Experimental results

[experimental] SiB3 (Imma, diffuse reflectance): band gap = 2.0 eV
[experimental] PbIn6Te10 (P3221, optical absorption, 295 K): band gap = 0.88 eV
[experimental] SnSe (Pnma, orthorhombic layered (GeS type), optical reflectance, 300 K): band gap = 0.8 eV
[experimental] CsTaN2 (Fd-3m, powder, diffuse reflectance): band gap = 2.2 eV